K2Sn2S8 possesses a gap of 2.16 eV.

Bi2Te1.6S1.4 and KGaSnS4 have gaps of 0.2 and 2.1 eV, respectively.

The accepted value for the gap of Tl3SbS3 is about 1.8 eV.

Take the gap of NaInS0.5Se1.5 to be 2.48 eV.

Consider Cs2CdGe3S8, which has a gap of 3.38 eV.

The valence and conduction bands of ZnLu2S4 are separated by 3.7 eV.

Take the gap of Pb2GeS4 to be 2.29 eV.

AsI3(S8)3's gap is 2.31 eV.

For CsHfCuS3, $E_g$ = 1.7 eV.